Take the band gap of Mg2PN3 to be about 5.0 eV. It takes about 7.0 eV to lift an electron across the band gap of Ca2MgSi2O7. For MgGa2Se4 (I-4), the band gap is 2.96 eV. AgMg3 has no band gap: it is a metal.